Table 3. Energy gap of some solids
Material	E_g (eV)
Na0.3K0.7Ag2PS4	2.89
NaInSnS4	2.4
Nb3Te4	0
Nb2Ru3	0
MnNb3S6	0
NbC	0